| Crystal | Eg (eV) |
|---|---|
| Co0.3333TiS2 | 0 |
| Mn2CoGa | 0 |
| SmCo9Si4 | 0 |
| LaCoGe3 | 0 |
| Co3Si | 0 |
| Co3Th7 | 0 |